BaIn2O4 (Eg = 2.8 eV) is a semiconductor. Cu2OSeO3 has a 2.5 eV gap.